Values from experiment

compound & method & value [muB per Ir] \\
\hline
Sr2RuO4 (I4/mmm): Effective paramagnetic moment induced per Ir atom substituted for Ru in Sr2Ru1-xIrxO4 single crystals with x up to 0.03, from the susceptibility (isotropic; not an ordered moment) & experiment & 0.7 \\